Gap
- KBa2Ta3O10: 3.5 eV
- SrB4O7: 10.33 eV
- PbFe12O19: 2.3 eV
- CsB3O5: 7.42 eV
- SrLa2Ti3O10: 3.14 eV
- PbVO2(SeO3)F: 2.69 eV
- La3Ni4P4O2: 0 eV
- GdCrO3: 3.21 eV
- NaAu(IO3)4: 2.6 eV
- Ca4Al2O6Fe2As2: 0 eV